Tb₂Al₃Si₂ has no band gap: it is a metal.

Consider SrAl₂O₄, which has a band gap of about 6.5 eV.

What is the band gap of Ta₃Al? It has none, as it is a metal.

Take the band gap of Al₂(FeSi)₃ to be approximately 0.18 eV.